| Compound | $E_g$ (eV) |
|---|---|
| CeNi2B2C | 0 |
| CeN | 0 |
| Ce2S3 | 2.0 |
| CeRh3B2 | 0 |
| Ce2Re3Si5 | 0 |
| CaCe2S4 | 2.15 |